YMnO3 (Eg = 1.28 eV) is a semiconductor.

Pt3Y7 is a metallic conductor, and has no band gap.

YNi4B is a metal (Eg = 0 eV).

The accepted value for the band gap of Y4Ti(SeO)4 is 0.32 eV.

Rh2Y3 is a metal, with no band gap.

YGeAu has a band gap of 0 eV. It is a metal.

Eg(Cu3YS3) = 1.78 eV.

RhY3 is a metal, with no band gap.

MgY6Si2S14 is a semiconductor. Its band gap is 2.26 eV.

Rh3Si5Y2 is a metal (Eg = 0 eV).